Another example is Ti0.9532V0.0468O2, with a bandgap of about 3.12 eV. With a bandgap of approximately 2.12 eV, Fe2TiO4 is a semiconductor. The valence and conduction bands of CaLa4Ti4O15 are separated by about 3.79 eV. Sr0.97La0.03TiO3 has a 3.12 eV bandgap. The conduction band of SnZr0.58Ti0.42Se3 lies around 0.78 eV above its valence band. Pb2Ti4O9F2 has a bandgap of 3.0 eV. For Ti2In5, the bandgap is zero. Bi4Ti3O12 exhibits a bandgap of 3.1 eV. For Na2Ti6O13, E_g = 3.5 eV. TiSe2 possesses a bandgap of 0.08 eV.